What is the energy gap of Y2C3? It has none, as it is a metal. KHgC4 is a metallic conductor, and has no energy gap. The conduction band of CoC2(SN)2 lies about 3.2 eV above its valence band. Ti3SiC2 is metallic, so its energy gap is 0 eV. For C10H8, Eg = 5.0 eV. Nb2CS2 is a metal, with no energy gap.